| Crystal | E_g (eV) |
|---|---|
| TaTe4 | 0 |
| KTaN2 | 2.5 |
| TaPdTe5 | 0 |
| Ta | 0 |
| SbTa3 | 0 |
| RbTaN2 | 2.5 |